For EuNbO₄, E_g = 4.73 eV.

AgIn(WO₄)₂ possesses a bandgap of about 3.12 eV.

Consider PbBiO₂Br, which has a bandgap of 2.47 eV.

Ti0.9375V0.0625O2 (E_g = 2.91 eV) is a semiconductor.

The bandgap of La₃Ni₄P₄O₂ is 0 eV, as it is metallic.

With a bandgap of about 1.69 eV, Ce₄Se₃O₄ is a semiconductor.

CeClO is a wide-gap material with a bandgap of 3.05 eV.

Another example is CaMnO₃, with a bandgap of 1.55 eV.

BaNbO(IO₃)₅ has a wider bandgap (3.64 eV) than AgAl0.2Ga0.8O2 (2.31 eV).